IrSb3 (Im-3, 300 K) | experimental | thermal conductivity 16 W/(m K)
Pb0.4Sn0.6Te0.8Se0.2 (Fm-3m, subtracted, 295 K) | experimental | thermal conductivity 0.61 W/(m K)